Ag2SnTe3
Band gap: 0.08 eV

Eu3Ag2Ge2Se8
Band gap: 2.0 eV

silver indium selenide
Band gap: 1.23 eV

AgGa0.5In0.5Se2
Band gap: 1.4 eV

Li0.5Ag0.5GaSe2
Band gap: 2.2 eV

AgPbSbS3
Band gap: 1.5 eV

AgCdAsS3
Band gap: 2.2 eV

AgSb0.3Bi2.7S5
Band gap: 0.6 eV

Cu0.2Ag0.8InTe2
Band gap: 0.93 eV

AgLaSiS4 (P21/c)
Band gap: 3.33 eV